Band-gap energy
- Nb₃B₂: 0 eV
- Nb₂Se₃: 0 eV
- Nb0.6Ru0.4: 0 eV
- LiNb0.25Ta0.75O3: 4.18 eV
- OsNb₃: 0 eV
- Pb₃Nb₂O₈: 2.72 eV